Take the band gap of Cd₄SiSe₆ to be approximately 1.95 eV.

SnS1.6Se0.4 (Eg = 1.9 eV) is a semiconductor.